Table 3. Forbidden gap of some solids
Material	$E_g$ (eV)
OsSiZr	0
barium zirconium sulfide	1.81
CsCuZrS₃	1.42
Zr₂Co	0
zirconium monosilicide	0
zirconium(IV) sulfide	1.68